Band gap
- Zn0.11Cd0.89Se: 1.82 eV
- K₂ZnTe₂: 3.0 eV
- ZnAl₂Se₄: 3.5 eV
- Cu₂ZnSiTe₄: 1.47 eV